Table 8. Band gap of some solids
Material	Eg (eV)
CaSnO3	4.4
MgSnN2	2.3
Cs2SnP2Se6	2.06
Tl2SnHgSe4	1.26
Sn (white)	0
UCuSn	0
K2HgSnSe4	2.01
Cu2FeSnS4	1.5
HgEuSnS4	2.14
Li2MnSn3S8	1.28